formula & method & magnetic order \\
\hline
TbOs2Si2 (I4/mmm, of the Tb moments, in an incommensurate sine wave, k = (0.3138, 0, 0), at 1.5 K, by neutron diffraction, for Tb) & experiment & antiferromagnetic \\
CeRhAl4Si2 (P4/mmm, powder, tetragonal KCu4S3 type, 3.2 K) & experiment & antiferromagnetic \\
CrO6TeY (P-31c) & experiment & antiferromagnetic \\
In3Pu (Pm-3m, by nuclear quadrupole resonance, at low temperature) & experiment & antiferromagnetic \\